BaZnBO3F possesses a band gap of 5.56 eV. How wide is the band gap in BaSe? It's 3.7 eV. BaPd(IO3)4's band gap is about 1.97 eV. How wide is the band gap in Ba3LaNb3O12? It's 4.07 eV.